What is the band gap of KSbS2? It is 1.67 eV. The band gap in KEuPSe4 amounts to 1.88 eV. K2TeBr6 is a semiconductor. Its band gap is 2.17 eV. K2PdCl4 possesses a band gap of 1.83 eV. KHg has no band gap: it is a metal. KSnSb possesses a band gap of around 0.54 eV. The accepted value for the band gap of K2Ti6O13 is 3.5 eV. The band gap of K4Nb6O17 is 3.3 eV. KLaTiO4 possesses a band gap of about 4.09 eV. K2Hg6S7 is known to have a band gap of approximately 1.51 eV.